H2
Energy gap: 15.0 eV

NiOOH
Energy gap: 1.75 eV

Cs4HgSe4HO0.5
Energy gap: 1.7 eV

MoH2Te2O8
Energy gap: 3.39 eV

Si6O3H6
Energy gap: 2.6 eV

Mg2CoH5
Energy gap: 2.0 eV